The valence and conduction bands of Cs2SnI3Br3 are separated by 1.43 eV. SnC2(SN)2 has a wider band gap (3.37 eV) than K2HgSnSe4 (2.01 eV). The band gap of copper magnesium tin sulfide (Cu2MgSnS4) (1.6 eV) is narrower than that of Rb2SnBr3Cl3 (3.14 eV). Tritin tetranitride is characterized by a band gap of 1.55 eV. SnSe0.87S0.1I0.03 has a 0.93 eV band gap. Sn (white) has no band gap: it is a metal. E_g(AgGaSnSe4) = 1.7 eV. It takes approximately 3.68 eV to lift an electron across the band gap of samarium orthotantalate (SmTaO4).